Measured properties

compound	value (experimental) [at% Au]
Al3Pd2 (P-3m1, 773 K): Solubility limit of Au in Al3Pd2 at 500 °C, in atomic percent of all atoms, from the Au-Al-Pd isothermal section	6